LuOs3B2 has a gap of 0 eV. It is a metal. For Ir2Lu, the gap is zero. LiMgP's gap is 2.43 eV. LiCdP is a semiconductor. Its gap is 1.3 eV. Li2MnO3 is known to have a gap of around 2.17 eV. The gap of Hg3Li is 0 eV, as it is metallic. Li2ZnGeSe4 possesses a gap of 2.5 eV. The conduction band of Li0.031Ni0.969O lies 3.84 eV above its valence band. Take the gap of Li2GeTeO6 to be about 4.65 eV. LiBi4Nb3O14 is characterized by a gap of 3.0 eV.